Another example is KPb₂Cl₅, with a bandgap of 4.79 eV. $E_g$(KPb₂C₂O₆F) = 3.9 eV. PbVO₃Cl is a semiconductor with a bandgap of 2.25 eV. The bandgap in Pb₂WO₅ (C2/m) amounts to about 3.9 eV. ZnGa₆Pb₅S₁₅ and Pb₄(BO₃)₂SO₄ have bandgaps of 2.32 and 3.65 eV, respectively. Another example is KPb₂Br₅, with a bandgap of approximately 4.12 eV. The bandgap is 4.88 eV in PbCl₂, against 2.4 eV in Pb0.9Cd0.1I2. Pb0.91Ge0.09Se is characterized by a bandgap of about 0.28 eV.